The conduction band of Pb₅Sb₄S₁₁ lies 1.32 eV above its valence band. $E_g$(GaAs0.2Sb0.8) = 0.68 eV. How wide is the forbidden gap in SbF₃? It's 4.3 eV. For V₃Sb₂, the forbidden gap is zero. Cs₃Sb₂Br₉ is characterized by a forbidden gap of 2.36 eV. Bi0.3Sb1.7Te3 is known to have a forbidden gap of around 0.2 eV. Another example is NaSbO₃, with a forbidden gap of about 3.6 eV. How wide is the forbidden gap in DyNiSb? It's 0.13 eV. $E_g$(ErNi0.96Sb) = 0.1 eV. With a forbidden gap of approximately 1.82 eV, Ba2As1.25Sb0.75S5 is a semiconductor.